Laboratory data

- Ca0.95Dy0.05Ti0.95Al0.05SiO5 (C2/c): unit cell (experimental) b = 8.703 Å
- LaCuSO (P4/nmm): unit cell (experimental) a = 3.996 Å, c = 8.517 Å, 17.00 Å³ per atom
- V2Cu3Bi4O14 (P-1, 293 K): unit cell (experimental) 13.40 Å³ per atom
- C2H12B2N2 (P21/c, 100 K): unit cell (experimental) a = 4.576 Å, b = 6.811 Å
- CuInSe2 (I-42d, powder): unit cell (experimental) a = 5.782 Å, c = 11.619 Å
- ZrRu (Pm-3m): unit cell (experimental) a = 3.253 Å, 17.21 Å³ per atom
- Ba2InRuO6 (P-3m1): unit cell (experimental) a = 5.866 Å, c = 14.44 Å, 14.34 Å³ per atom
- C7H7N5O3 (P-1, 295 K): unit cell (experimental) 8.72 Å³ per atom